Another example is Hf0.3Ti0.7Se2, with a band gap of 0.1 eV. For KAg3Se2, $E_g$ = 1.0 eV.